BiZn₂VO₆ is a semiconductor. Its forbidden gap is approximately 2.4 eV. How wide is the forbidden gap in RbZn₄As₃? It's about 0.58 eV. Going from CaZn₂N₂ to ZnIn₂S₄ (hexagonal), the forbidden gap rises from 1.9 eV to 2.29 eV. E_g(CaMg1.42Zn0.58N2) = 2.8 eV. ZnTa₂O₆ is a wide-gap material with a forbidden gap of approximately 4.36 eV. Zn₂NBr exhibits a forbidden gap of 3.28 eV. What is the forbidden gap of ZnO? It is 3.35 eV. Consider Zn₂GeO₄, which has a forbidden gap of 4.68 eV. ZnTiO₃ is a wide-gap material whose forbidden gap is approximately 3.1 eV.